It takes approximately 3.22 eV to lift an electron across the band gap of Ti0.9688V0.0312O2. Y2O2Bi is a metal, with no band gap. Zirconium(IV) oxide (ZrO2) is characterized by a band gap of about 5.8 eV. Ba3SiO and strontium monoaluminate (SrAl2O4) have band gaps of 0.62 and 6.5 eV, respectively. Magnesium tantalate (MgTa2O6) is a wide-gap material with a band gap of 4.28 eV.